It takes 0.55 eV to lift an electron across the forbidden gap of PbFe2Te4.

For BaFe2Al9, the forbidden gap is zero.

For Hf3Fe(CuS4)2, the forbidden gap is 0.22 eV.

Sc3FeC4 is a metallic conductor, and has no forbidden gap.

What is the forbidden gap of YbFe2Al10? It has none, as it is a metal.

PrFe4As12 is a metallic conductor, and has no forbidden gap.